Laboratory data

compound & method & unit cell \\
\hline
Ru2B3 (P63/mmc, powder) & experiment & a = 2.905 Å, c = 12.816 Å \\
Co1.4Ni0.6Zn11 (I-43m, 293 K) & experiment & a = 8.978 Å \\
Te2Rh (Pa-3) & experiment & a = 6.441 Å, 22.27 Å³ per atom \\
H16PtC4N2Cl2O2 (P21/c, 150 K) & experiment & 9.59 Å³ per atom \\
MgCuSb (F-43m) & experiment & a = 6.168 Å, 19.55 Å³ per atom \\
BaYb2NiO5 (Pnma) & experiment & a = 12.158 Å, b = 5.642 Å, c = 6.955 Å, 13.25 Å³ per atom \\
YCo2Si2 (I4/mmm, powder) & experiment & a = 3.888 Å, c = 9.734 Å \\
BaZn2Sn2 (P4/nmm) & experiment & a = 4.69 Å, c = 11.33 Å, 24.92 Å³ per atom \\
Ca6FeN5 (P63/mcm) & experiment & a = 6.237 Å, c = 12.332 Å \\
Mg2Si (Fm-3m) & experiment & a = 6.347 Å \\
Ba3LiOs2O9 (P63/mmc) & experiment & a = 5.803 Å, c = 14.147 Å, 13.75 Å³ per atom \\
ScAlMgO4 (R-3m, powder, rhombohedral YbFe2O4-type layered, hexagonal setting, 300 K) & experiment & a = 3.245 Å, c = 25.16 Å \\
Ca4SmB3O10 (Cm) & experiment & 12.70 Å³ per atom \\
NaCeO2 (I41/amd, powder, 1.5 K) & experiment & c = 11.043 Å \\
Ti0.51Nb0.49N (Fm-3m, cubic rock-salt) & experiment & a = 4.32 Å \\
NaGdO2 (I41/amd) & experiment & a = 4.661 Å, c = 10.519 Å \\
ZrH5C5Br3 (P-1, 150 K) & experiment & 14.62 Å³ per atom \\
Tl10Hg3Cl16 (I4/m) & experiment & a = 8.49 Å, c = 23.729 Å, 29.49 Å³ per atom \\
YGeAu (P63mc, 295 K) & experiment & a = 4.406 Å, c = 7.301 Å \\
CaMnO3 (Pnma, orthorhombic distorted perovskite, Pnma setting) & experiment & a = 5.279 Å, b = 7.448 Å, c = 5.264 Å \\
La2CoNiO6 (R-3c, 293 K) & experiment & a = 5.463 Å, c = 13.131 Å \\
NdFeTeO6 (P-3, powder) & experiment & c = 10.077 Å \\
Dy2Al6Si4Au (R-3m, 293 K) & experiment & a = 4.19 Å, c = 50.288 Å, 19.61 Å³ per atom \\
H3C3N4F3 (P21/c, 153 K) & experiment & 10.73 Å³ per atom \\
H2C4S2N3 (P-1, 293 K) & experiment & 12.84 Å³ per atom \\
YBiO3 (Fm-3m, ceramic, defective fluorite-type cubic) & experiment & a = 5.428 Å \\
C2H3 (P-1, 110 K) & experiment & 7.99 Å³ per atom \\
C4H4O5 (Cm, 293 K) & experiment & 9.73 Å³ per atom \\
LiScSi2O6 (C2/c) & experiment & 11.01 Å³ per atom \\
Na3LuSi2O7 (P63/m) & experiment & a = 9.385 Å, c = 13.716 Å, 13.41 Å³ per atom \\
C10H10I2N2Pd (C2/m, 293 K) & experiment & 13.68 Å³ per atom \\
LaPt2 (Fd-3m) & experiment & a = 7.774 Å, 19.58 Å³ per atom \\